| Material | $E_g$ (eV) |
|---|---|
| InI₃ (P21/c) | 2.71 |
| La₂Ni₂In | 0 |